Table 4. Gap of some solids
Material	$E_g$ (eV)
Cd0.908Zn0.092Te	1.56
ZnP₂ (P41212)	2.21
Li₂ZnGeSe₄	2.5
ZnSiAs₂	1.7
RbCuZrS₃	1.44
Zr₂Si	0
BaZr0.84Fe0.16O3	3.0
NaZrCuS₃	1.4
Zr₂Al	0
Zr₃Al₃C₅	0